It takes 3.6 eV to lift an electron across the bandgap of MnO. Take the bandgap of MnGa₂S₄ to be 3.47 eV. The accepted value for the bandgap of Hg0.85Mn0.15Se is 0.41 eV. Another example is BaMn₂Sb₂, with a bandgap of 0.41 eV.